Laboratory data

C12H10CdO6P2 (P-1, 293 K) | lab-measured | unit cell 10.9 Å³ per atom
Mo3H15C3S4N3 (P-1, 173 K) | lab-measured | unit cell 11.1 Å³ per atom
Ba2MgH6 (P-3m1, powder, 298 K) | lab-measured | unit cell a = 5.73 Å, c = 4.52 Å
C9H7N3O2 (Pc, 296 K) | lab-measured | unit cell 9.8 Å³ per atom